$E_g$(Li₂Ga₂GeS₆) = 3.51 eV. Take the energy gap of LiBa₂GaS₄ to be 3.54 eV. In0.14Ga0.86Sb has an energy gap of 0.55 eV. Zn0.51Mn0.49Ga2Se4 possesses an energy gap of approximately 2.38 eV.